AgLa3GeS7 is characterized by a band gap of 2.5 eV.

With a band gap of around 4.1 eV, K2BaP2S6 is a wide-gap material.

Cu2PbSiS4 is a semiconductor with a band gap of around 1.69 eV.

Cu2EuGeS4 is a semiconductor whose band gap is 2.32 eV.

It takes approximately 1.2 eV to lift an electron across the band gap of Cu2S (chalcocite).

It takes about 2.8 eV to lift an electron across the band gap of La2S3.